The band gap is 1.75 eV for Sr2PbO4, 1.8 eV for Pb5S2I6, 0 eV for PbSb, 4.32 eV for K2Pb3C3O9F2, 0.33 eV for PbTe0.5Se0.35S0.15, 0 eV for InPb, 2.94 eV for RbPb2Br4I, 2.22 eV for Rb4Pb(PSe4)2, 0 eV for AuPb2 and 1.92 eV for PbBi2O6.